The bandgap in BaNbO(IO3)5 amounts to around 3.64 eV. With a bandgap of around 1.75 eV, Lu0.5Sc0.5FeO3 is a semiconductor. With a bandgap of 3.77 eV, BaNb2O6 is a wide-gap material. The valence and conduction bands of Ba2TbBiO6 are separated by about 0.92 eV. The accepted value for the bandgap of Dy2O3 is about 5.0 eV. Take the bandgap of ThO2 to be 5.75 eV.